Measured properties

Experiment gives GaPO4 (P3121) an elastic constant C13 of 24.9 GPa.
Experiments find that Sn (I41/amd) has an elastic constant C13 of 39.1 GPa.
Experiment gives Mg (P63/mmc, 300 K) an elastic constant C13 of 21.57 GPa.
Experiments find that VSi2 (P6222) has an elastic constant C13 of 68.1 GPa.
Experiments find that Si(NiO2)2 (Pnma, 293 K) has an elastic constant C13 of 109 GPa.
Experiment gives MoSi2 (I4/mmm) an elastic constant C13 of 83.8 GPa.
Experiment gives Bi2Fe4O9 (Pbam, 295 K) an elastic constant C13 of 59.8 GPa.
Experiment gives AlPO4 (P3221) an elastic constant C13 of 9.6 GPa.